Laboratory data

NiS (R3m): Linear thermal expansion coefficient of unchanged R3m millerite (beta-NiS), the reference for 16.5e-6 1/K in the NiAs-type (P63/mmc) phase; no axis or temperature range stated by measurement -> value 14.5 1e-6 1/K
CsCl (Pm-3m, 773 to 813 K): Mean linear thermal expansion coefficient of CsCl after it changes to the rocksalt (NaCl-type) structure, between 500 and 540 degC. It is lower than the 55.5e-6 /K measured in the same work for the CsCl-type phase between 25 and 300 degC by measurement -> value 42.5 1e-6 1/K
Ti (P63/mmc, polycrystal, in the basal plane, 300 K): Linear thermal expansion coefficient along the a axis of omega-Ti (P6/mmm) at 300 K and ambient pressure; hcp alpha-Ti measured in the same way has 9.37e-6 1/K, so the change from hcp to omega lowers it by measurement -> value 8.44 1e-6 1/K
Sn (I41/amd, powder): Linear thermal expansion coefficient of tin in the diamond structure (gray α-Sn) instead of β-tin, nearly constant between -130 °C and room temperature; the value of the diamond phase itself, not a difference by measurement -> value 4.7 1e-6 1/K
MgO (Fm-3m): Volume thermal expansion coefficient of rock-salt MgO compressed to 175 GPa (the value itself, not a change), as the mean from 300 K to 3071 K. It comes from the measured shock density and temperature, set against a 300 K isotherm extrapolated from ultrasonic data. The uncertainty is 3.2e-6 1/K by measurement -> value 11.5 1e-6 1/K
TiAl3 (I4/mmm, 1200 K): Linear thermal expansion coefficient, as tabulated for 1200 K, of TiAl3 in the cubic L12 (Pm-3m) structure, stabilised by 9 at.% Mn replacing Al (the cubic phase's own value, not a difference from tetragonal D022) by measurement -> value 17.1 1e-6 1/K
SiC (F-43m, 4-layer polytype, in the basal plane, 300 K): Linear thermal expansion coefficient in the basal plane at 300 K of SiC with hexagonal 4H (P63mc) instead of zinc-blende stacking (the hexagonal phase's own value, not a difference) by measurement -> value 2.282 1e-6 1/K
Ti (P63/mmc, 300 K): Approximate volumetric thermal expansion coefficient of omega-Ti (P6/mmm, formed from hcp Ti) at 300 K while held under a pressure of 8.1 GPa, not at ambient pressure by measurement -> value 14.8 1e-6 1/K
Al (Fm-3m, 300 to 399 K): Mean linear thermal expansion coefficient of aluminium from 27 to 126 degC at 1 atm, the reference point of Lussana's 1910 series under pressure (1, 1,000 and 2,000 atm) by measurement -> value 23.94 1e-6 1/K
TiO2 (I41/amd, powder, 300 K): Volume thermal expansion coefficient at room temperature (27 degC), in static air, after the change from anatase to rutile: rutile's own value, against 16.85836e-6 1/K for anatase in the same study (positive is expansion on heating) by measurement -> value 22.222 1e-6 1/K